For CsSnBr2.01Cl0.99, Eg = 2.1 eV. Cs₂Te has a 3.3 eV bandgap. Cs₃Bi₂Cl₉ is a wide-gap material with a bandgap of approximately 3.28 eV. The bandgap is 3.5 eV in CsHf0.5W1.5O6, against 2.88 eV in Cs3Sb1.86Bi0.14Cl9. The accepted value for the bandgap of Cs₂Nb₄O₁₁ is 3.7 eV.